Gallium(III) antimonide (GaSb) exhibits a band gap of approximately 0.7 eV. The accepted value for the band gap of gallium(III) telluride is 1.1 eV. URhGa is a metal, with no band gap. What is the band gap of Zn2InGaO5? It is about 3.23 eV.